Table 2. Band gap of some solids
Material	$E_g$ (eV)
Li2SnS3	2.38
Cu1.95Zn1.1Sn0.96Se4	1.01
PtSn	0
Sr3Al2O6	6.3